Band gap
- NaInS2: 2.3 eV
- Ba3In2Cu2Se2O5: 1.32 eV
- InSe: 1.25 eV
- Ba2BiInS5: 1.55 eV